Reported measurements

In the laboratory, V3S4 (C2/m, roughly) shows a Néel temperature of 8 K.
According to lab measurements, UNi2Ge2 (I4/mmm, of the U moments, by resonant x-ray scattering, on a single crystal, for U) has a Néel temperature of 77 K.
According to lab measurements, Tb4PdGa12 (Im-3m, by magnetic measurements, on a single crystal) has a Néel temperature of 16 K.
In the laboratory, MnBiS2Cl (Pnma, the upper of two magnetic transitions, by heat capacity) shows a Néel temperature of 32 K.